Some typical values of the band gap are 1.5 eV for CuFeO2, 0 eV for YbFe2Al10, 2.2 eV for Fe2TiO5, 0 eV for FeGe, 2.35 eV for BiFeWO6, 2.02 eV for Cs2FeP2Se6, 2.2 eV for Sr3Fe2Cl2O5, 1.54 eV for Fe2SiS4, 0 eV for FeB4 and 2.3 eV for PbFe12O19.